| composition | value [cm-1], experimental |
|---|---|
| ZnSe (P63mc, film): Wavenumber of a new Raman peak that appears when ZnSe is doped with nitrogen, assigned (with the help of calculations) to the vibration of N substituting Se in the wurtzite phase | 555 |
| InP (F-43m): Zone-centre TO phonon wavenumber of InP doped with S to 1.7-1.9e18 carriers per cm3, down from 306.9 cm-1 in undoped InP measured alongside (errors 0.5 and 0.3 cm-1) | 305.8 |
| GaP (F-43m): Frequency of the local vibrational mode of dilute 10B on a Ga site in GaP, lying above the host's phonon bands | 592.75 |
| AgTe3I (Pmna, 295 K): Wavenumber of the upper Te-Te ring-stretching Raman band at room temperature with one third of the Te replaced by Se (AgISeTe2); it is lowered from 180 cm-1 in pure AgTe3I | 174 |
| CdSe (F-43m, nanostructure, 0.9 nm, 77 K): Raman frequency of the Cd-Se LO phonon in unalloyed CdSe nanoplatelets (0.9 nm thick, 77 K), the x = 0 reference of a CdSe(1-x)S(x) series in which this mode falls as S replaces Se | 203.7 |
| La4Ti3O12 (R-3, powder, 20 K): Crystal-field splitting 10Dq of Mn4+ (peak of the 4A2g to 4T2g excitation band, a position the authors call imprecise), tentatively assigned to Mn on the strongly distorted, non-centrosymmetric Ti(2) site of La4Ti3O12, with 0.067% of Ti replaced by Mn, at 20 K | 17271 |
| NaBr (Fm-3m, 7 K): Frequency of the infrared-active localized vibration of a dilute H- ion replacing Br- in NaBr (U centre, of order 1e18 H- per cm3), at 7 K; it lies far above the host's highest lattice frequency of 201 cm-1 | 495.8 |
| LiF (Fm-3m): Wavenumber of the infrared absorption peak attributed to the local vibration of dilute H- ions substituting for F- (U centres) in LiF | 1013 |
| GaP (F-43m): Frequency of the local vibrational mode of dilute 11B on a Ga site in GaP, lying above the host's phonon bands | 570 |
| MgSiO3 (Pnma, polycrystal): Peak of the Fe2+ to Fe3+ intervalence charge-transfer absorption band inside the gap of Mg0.94Fe0.06SiO3 perovskite (10% of the Fe ferric) at ambient pressure | 14900 |
| HfN (Fm-3m): Position of the lower (transverse) zone-boundary acoustic Raman band under 10 GPa of pressure; up from 125 cm-1 at 0 GPa | 136 |
| S (R-3, polycrystal, 295 K): Raman frequency of the Eg libration of rhombohedral S6 compressed to 20.0 GPa at room temperature (95 cm-1 at ambient pressure in earlier work) | 193.1 |
| CdSe (F-43m): Frequency of the dominant Zn-Se TO phonon (middle of three TO modes) in zincblende Cd1-xZnxSe at x = 0.925 | 204 |
| PbBrF (P4/nmm): Room-temperature frequency of the fluorine-only B1g Raman mode of PbFBr with nominally 25% of Br replaced by I (about 15% by X-ray diffraction); it is lower than the 221 cm-1 of pure PbFBr | 219.5 |
| GaP (F-43m, nanostructure): Room-temperature frequency of the E2(high) Raman mode that appears when GaP has the wurtzite structure and is absent in zinc blende | 355.8 |
| Bi (R-3m, 295 K): Raman frequency of the host-like Bi-Bi A1g mode with 15% of the Bi replaced by Sb, at room temperature | 99.929 |
| GaAs (P63mc, nanostructure): A1(TO) phonon frequency of a wurtzite GaAs nanowire at the greatest uniaxial (not biaxial) tension along c, about 2% strain as inferred from a k·p fit, down from 265.5 cm-1 unstrained, at room temperature | 256.6 |
| TaTe4 (P4/mcc, 295 K): Frequency of the upper A1g Raman mode (Te motion) with all Ta replaced by Nb (x = 1 in Ta1-xNbxTe4), slightly down from 145.8 cm-1 in TaTe4 (x = 0), at room temperature | 144.3 |
| SiO2 (P3221): Approximate frequency of the Si-O-Ge symmetric stretching infrared band that appears when Ge replaces Si in alpha-quartz; it does not shift with Ge fraction over the crystals studied (x below 0.14) | 670 |
| Ga2O3 (R-3c, 77 K): Wavenumber of the main O-H stretching line in alpha-Ga2O3 implanted with about 1e20 H per cm3, at 77 K; no line polarised mainly along c was seen. The authors assign it to H bonded to O beside a Ga vacancy, not to H on an O site | 3269 |
| Bi2Te2S (R-3m): Frequency of the higher of two infrared-active phonons seen in far-infrared reflectivity of Bi1.1Sb0.9Te2S (Bi2Te2S with 45% of the Bi replaced by Sb); the frequency itself, not a shift | 177.7 |
| Te2Mo (P63/mmc): Separation of the E2g(1) and A1g Raman modes (E2g(1) minus A1g) of bulk 2H-MoTe2 at 51.2 GPa, down from 60 cm-1 at ambient pressure; both modes stiffen under compression, A1g the faster | 20 |
| GeO2 (P3221, 295 K): Wavenumber of the highest extra Raman line, a Si-O-Ge bridge vibration absent from pure GeO2, in quartz-type GeO2 with 1.8% of the Ge replaced by Si | 1022.6 |
| HfN (Fm-3m): Position of the lower (transverse) zone-boundary acoustic Raman band at 0 GPa: the reference for a series that rises to 149 cm-1 at 32 GPa | 125 |